Ga1.04In0.96P2
Band-gap energy: 1.9 eV

Li0.6Ag0.4GaS2
Band-gap energy: 3.4 eV